| compound | value [mol% GeSe], lab-measured |
|---|---|
| PbSe (Fm-3m, polycrystal): Approximate solubility limit of GeSe in rocksalt PbSe (0.45% Sb-doped, annealed at 923 K and cooled over 5 h), in mol% GeSe; the lattice contracts linearly with Ge content up to this limit | 12 |